Some typical values of the band gap are 2.46 eV for Fe1.4Ga0.6O3, 0.1 eV for ferrous sulfide (FeS), 0 eV for triiron silicide, 2.1 eV for ytterbium ferrite (YbFeO3), 2.06 eV for neodymium ferrite and 0 eV for FeNb4Se8.